For CsFe2As2, the band gap is zero.

It takes 0.35 eV to lift an electron across the band gap of potassium iron disulfide (KFeS2).

KCa2Fe4As4F2 has a band gap of 0 eV. It is a metal.

Fe2Ge2Yb is a metal, with no band gap.